In the laboratory, Mo6PrSe8 (R-3, roughly) shows a superconducting temperature of 9 K.